The bandgap of Cu2ZnSiTe4 (1.47 eV) is narrower than that of SiSe2 (2.4 eV).

TbCo9Si4 is a metal, with no bandgap.

The bandgap of CaIrSi3 is 0 eV, as it is metallic.

YAl2Si2 has a bandgap of 0 eV. It is a metal.

RuSi0.5Ge0.5 is characterized by a bandgap of 0.2 eV.

Fe3Si has no bandgap: it is a metal.

The bandgap of W3Si is 0 eV, as it is metallic.

ZnCe6Si2S14 has a 1.8 eV bandgap.

Na6Si3S8O is known to have a bandgap of 3.57 eV.